compound & method & value [nm per unit x] \\
\hline
SbSI (Pnma, nanostructure): Slope of the (121) interplanar spacing (Pnam axes, chains along c) with Se content x in SbS1-xSexI, where Se replaces S (not I): linear fit over x = 0 to 1, starting from 0.2984 nm at x = 0; positive means Se expands the lattice & experiment & 0.00511 \\